What is the bandgap of LaOI? It is 4.82 eV.

The accepted value for the bandgap of CuI is 3.0 eV.

What is the bandgap of BaNbO(IO3)5? It is around 3.64 eV.

E_g(Ba1.8H2.6I) = 3.1 eV.